Cu2.09Zn1.06Ge0.95Se4 is known to have a gap of 1.31 eV. E_g(NdZnAsO) = 1.9 eV.